The accepted value for the bandgap of Ag2S (monoclinic) is 1.0 eV.

Pb14As6S23 and In2S3 have bandgaps of 1.38 and 2.0 eV, respectively.

Nd2SO2 (E_g = 4.28 eV) is a wide-gap material.